{"formula": "Mg3Bi2 (P-3m1, 2.5e+20 carriers per cm³, in the basal plane, Hall, 295 K)", "source": "measured", "hole mobility [cm²/(V s)]": 40}
{"formula": "Cu0.88Ag0.1InTe2 (I-42d, 1.7e+19 carriers per cm³, Hall, 295 K)", "source": "measured", "hole mobility [cm²/(V s)]": 50}
{"formula": "Bi0.3Sb1.7Te3 (R-3m, 3.4e+19 carriers per cm³, Hall, 295 K)", "source": "measured", "hole mobility [cm²/(V s)]": 246}
{"formula": "Ge0.955Cr0.045Te (R3m, 3e+20 carriers per cm³, Hall, 295 K)", "source": "measured", "hole mobility [cm²/(V s)]": 16}
{"formula": "SnTe (Fm-3m, polycrystal, 2.7e+20 carriers per cm³, Hall, 295 K)", "source": "measured", "hole mobility [cm²/(V s)]": 94}
{"formula": "Sn0.8Ge0.2Te (Fm-3m, 8.3e+19 carriers per cm³, Hall, 295 K)", "source": "measured", "hole mobility [cm²/(V s)]": 418}